GAB's forbidden gap is about 7.08 eV. Magnesium dititanate is a wide-gap material. Its forbidden gap is about 3.6 eV.